Consider Ag3CuS2, which has a band gap of approximately 1.05 eV. AgTlSe2's band gap is 0.72 eV. With a band gap of around 1.4 eV, AgBi(PSe3)2 is a semiconductor. Cs2InAgBr6 is characterized by a band gap of approximately 2.36 eV. Ag2SrGeS4 is known to have a band gap of around 1.73 eV. For Cs2TiAg2S4, the band gap is approximately 2.44 eV.